For barium silicide (BaSi₂), Eg = 1.3 eV. Mn₅Si₃ is a metal (Eg = 0 eV). For La₅Si₃, the forbidden gap is zero. The forbidden gap is 2.36 eV in EuCu₂SiS₄, against 0.7 eV in Si0.046Ge0.945Sn0.009. Fe₅SiB₂ is a metal (Eg = 0 eV).